TaSSe has no energy gap: it is a metal. Sr₂Ta₂O₇ is a wide-gap material whose energy gap is about 4.6 eV. For CuTaN₂, the energy gap is approximately 1.5 eV. For TbTaO₄, the energy gap is approximately 4.0 eV.